The bandgap of CuInS2 is 1.53 eV. The conduction band of Bi2Te2S lies 0.22 eV above its valence band.